Values from experiment

composition, source, value [cm2/s]
"CdSe (P63mc): Thermal diffusivity (not conductivity) of CdSe with 14% of the Cd replaced by Mg, by infrared photothermal radiometry; down from 0.038 cm2/s for pure CdSe measured the same way", measured, 0.013